| Compound | Gap (eV) |
|---|---|
| Eu(CdP)₂ | 1.23 |
| RbEuAsS₃ | 2.0 |
| EuNbO₄ | 4.73 |
| EuScCuS₃ | 1.63 |
| EuCdGeSe₄ | 2.25 |
| EuCu₅ | 0 |